BiLa has a band gap of 0 eV. It is a metal. What is the band gap of Ge3Bi2Te6? It is around 0.24 eV. BiYWO6 is characterized by a band gap of approximately 2.71 eV. The accepted value for the band gap of BiGaTeO6 is 3.49 eV. Bi2InNbO7 is a semiconductor whose band gap is 2.7 eV. For EuCuBi, the band gap is zero.